What is the bandgap of InMo6Se8? It has none, as it is a metal.

For CsCdYSe3, the bandgap is around 2.54 eV.

GaSe0.32Te0.68 (Eg = 1.77 eV) is a semiconductor.

The bandgap in Na3CuSnSe4 amounts to approximately 2.07 eV.